For Sn2SbS2I3, $E_g$ = 1.5 eV.

Take the band gap of plumbous iodide (PbI2) to be 2.32 eV.

For Mo6Te6I2, the band gap is zero.

Sodium iodide (NaI) is known to have a band gap of 5.9 eV.

Going from (NH4)2PtI6 to antimony sulfide iodide, the band gap rises from 1.36 eV to 1.84 eV.

For cesium hexaiodotellurate, the band gap is 1.5 eV.

Going from ditellurium iodide to calcium diiodide (CaI2), the band gap rises from 0.69 eV to 6.0 eV.

Bismuth selenide iodide ($E_g$ = 1.32 eV) is a semiconductor.